| Material | Gap (eV) |
|---|---|
| Nb4NiSi | 0 |
| HoNiSb | 0.15 |